Measured properties

Measurements on NaH6C3NO4 (P21/c, 293 K) yield a unit cell of 9.08 Å³ per atom. By experiment, one obtains for CsAgUSe3 (Cmcm, 153 K) a unit cell of a = 4.219 Å. Measurements on Fe7Mo6 (R-3m) yield a unit cell of a = 4.757 Å, c = 25.753 Å. By experiment, one obtains for Cr2Ni3B6 (Cmmm) a unit cell of a = 2.971 Å, b = 20.34 Å, c = 3.011 Å. By experiment, one obtains for ZnCr6Si2Pb10O32F2 (P-1) a unit cell of 14.85 Å³ per atom. By experiment, one obtains for Cr3Ge (Pm-3n, powder) a unit cell of a = 4.63 Å. By experiment, one obtains for EuPr2S4 (I-43d) a unit cell of a = 8.658 Å. By experiment, one obtains for YMgAg (P-62m) a unit cell of a = 7.661 Å, c = 4.138 Å, 23.37 Å³ per atom. Measurements on HfC (Fm-3m) yield a unit cell of a = 4.644 Å. By experiment, one obtains for Ca0.3La1.25Ba1.45Cu3O6.4 (P4/mmm, tetragonal 123-type cuprate) a unit cell of a = 3.891 Å, c = 11.797 Å. Measurements on Fe0.625Ni0.375 (Fm-3m) yield a unit cell of a = 3.587 Å. By experiment, one obtains for ZnF2 (P42/mnm, 293 K) a unit cell of a = 4.704 Å, c = 3.134 Å, 11.56 Å³ per atom. Measurements on Bi2Se3O10 (C2/c, 173 K) yield a unit cell of 14.59 Å³ per atom. Measurements on PrCoPO (P4/nmm, powder, 1111-type tetragonal, 300 K) yield a unit cell of a = 3.921 Å, c = 8.212 Å. Measurements on K3IO (Pm-3m) yield a unit cell of a = 5.283 Å, 29.49 Å³ per atom. Measurements on SrTa2O6 (Pnma) yield a unit cell of a = 11.013 Å, b = 7.632 Å, c = 5.621 Å, 13.12 Å³ per atom.